| Compound | Band gap (eV) |
|---|---|
| CsPb2Cl3.57Br1.43 | 4.1 |
| Cs2SnCl6 | 3.9 |
| CsPb2Cl0.93Br4.07 | 3.88 |
| ThNCl | 3.79 |